The band gap is 2.79 eV for LaBi2ClO4, 2.7 eV for calcium lanthanum sulfide (CaLa2S4), 0 eV for LaTl3 and 0 eV for La4As3.